Band gap
- Ge3Bi2Te6: 0.24 eV
- NaBi3O4Cl2: 3.04 eV
- RbBiS2: 1.36 eV
- CuBi(PSe3)2: 1.2 eV
- RbBiGeS4: 2.23 eV
- BiBr: 0.22 eV
- Pb7Bi4Se13: 0.29 eV
- Ge(BiTe2)2: 0.2 eV
- EuV2BiO8: 2.64 eV
- AgBiI4: 1.72 eV